Some typical values of the band gap are 0 eV for CePd₂Al₃ and 0.3 eV for Sr₂CeIrO₆.